Li₂MgGeO₄
Band gap: 5.47 eV

ScPO₄
Band gap: 7.2 eV

Li₂PdO₃
Band gap: 2.29 eV

NH₄H₂PO₄
Band gap: 6.8 eV

Bi₃Re₃O₁₁
Band gap: 0 eV

Ca₂P₂O₇
Band gap: 8.3 eV

Lu0.5Tm0.5VO4
Band gap: 3.66 eV

Cu₃O₄V
Band gap: 1.17 eV

CsB₃O₅
Band gap: 7.42 eV

Zn₃Ta₂O₈
Band gap: 4.5 eV